Sc has an energy gap of 0 eV. It is a metal. Eg(Y₂InSbO₇) = 2.62 eV. Sn₃Sb₂ has an energy gap of 0 eV. It is a metal. Another example is IrAsSb, with an energy gap of approximately 0.4 eV. AgSbS₂ exhibits an energy gap of around 1.72 eV. The energy gap of Cs₄MnSb₂Cl₁₂ is 2.98 eV.